Sr3Ge2O4Se3 has a wider band gap (2.96 eV) than ZnCdSe2 (2.1 eV). Consider HgIn2Se4, which has a band gap of approximately 1.45 eV. Cu3PSe4 is a semiconductor whose band gap is around 1.35 eV. Se (hexagonal) is a semiconductor. Its band gap is 1.8 eV. CeSbSe2O is a semiconductor. Its band gap is 0.6 eV.